Measured properties

| composition | unit cell, experimental |
|---|---|
| ZrAlPd2 (Fm-3m, polycrystal) | a = 6.406 Å |
| SmN (Fm-3m, powder) | a = 5.048 Å |
| CoMo2S4 (C2/m) | 15.82 Å³ per atom |
| EuGaGe (P63/mmc) | c = 18.041 Å |
| La2Co2Se2O3 (I4/mmm, 300 K) | a = 4.061 Å, c = 18.384 Å, 16.84 Å³ per atom |
| MnSb2O6 (P321, powder, hexagonal (trigonal P321)) | a = 8.805 Å, c = 4.723 Å |
| Na7Ga13 (R-3m) | a = 14.965 Å, c = 38.93 Å, 20.97 Å³ per atom |
| Na2IrF6 (P321, powder) | a = 9.329 Å, c = 5.134 Å |
| PrBRh3 (Pm-3m) | a = 4.21 Å, 14.92 Å³ per atom |
| ZrB2 (P6/mmm, ceramic, AlB2-type hexagonal) | c = 3.532 Å |
| Tl (P63/mmc) | a = 3.45 Å, c = 5.514 Å, 28.41 Å³ per atom |
| Cd0.7Mn0.3Se (P63mc, 295 K) | a = 4.25 Å, c = 6.93 Å |
| Sr0.995Eu0.005H0.2F1.8 (Fm-3m) | a = 5.801 Å |
| La0.9Sr0.1TiO3 (Pnma) | b = 7.9 Å |
| H19C6NO3 (P21/c, 100 K) | 8.29 Å³ per atom |
| EuH7C6N2O8 (P21/c, 293 K) | 10.50 Å³ per atom |